BaNi2As2 is metallic, so its gap is 0 eV.

It takes about 5.59 eV to lift an electron across the gap of Ba3Y4O9.

Ba2Pt9B6 is metallic, so its gap is 0 eV.

For Ba1.812H2.618Br, the gap is 3.1 eV.

The gap of barium triselenide (BaSe3) is about 1.6 eV.

Ba2YGaTe5 has a 1.08 eV gap.

For BaGe7P12, E_g = 1.6 eV.

Ba2DySbO6 is a wide-gap material with a gap of 4.52 eV.

The accepted value for the gap of Cu2BaSnSeS3 is around 1.8 eV.

The gap of Ba2Mo15Se19 is 0 eV, as it is metallic.